[measured] Nb3.12Al0.88 (Pm-3n): unit cell = a = 5.19 Å
[measured] RbCr5S8 (C2/m): unit cell = a = 17.84 Å, b = 3.45 Å, c = 8.65 Å
[measured] Ta7Fe3B8 (P6/mmm, 295 K): unit cell = a = 8.28 Å, c = 3.29 Å, 10.9 Å³ per atom
[measured] WOCl4 (I4): unit cell = a = 8.48 Å, c = 4 Å